Measured properties

compound	Néel temperature (lab-measured) [K]
Sr4Fe4O11 (Cmmm, roughly, for the Fe³⁺ sites alone, by magnetic susceptibility, on a single crystal)	230
V3S4 (C2/m, roughly)	8
Np3S5 (Pnma, by magnetic susceptibility, on crushed single crystals)	35
KFeO2 (Pbca, roughly, by neutron diffraction, on a powder)	1000
HoInMg (P-62m, give or take 1, by magnetic susceptibility)	12
Li2CoCl4 (Cmmm, by magnetic susceptibility, on a powder)	6.8
Ba3Cu3Sc4O12 (I4/mcm, by muon spin rotation, on a powder)	16.2
GdS (Fm-3m)	58
Ce2MgSi2 (P4/mbm, by neutron diffraction, on a single crystal)	12.5
NdPdBi (F-43m, by magnetic susceptibility, on a polycrystal)	4
Cr2F5 (C2/c, by magnetic susceptibility)	40
EuSi2Au2 (I4/mmm, by Mössbauer spectroscopy)	6.5
MnPSe3 (R-3, by neutron scattering)	74
Sr2Cu(PO4)2 (C2/m)	0.085